The gap is 0 eV for YRh₃B, 1.8 eV for Cs₃BAs₂, 4.0 eV for CuB₂O₄, 0 eV for VB₂, 0 eV for UB₄ and 1.56 eV for B (β-rhombohedral).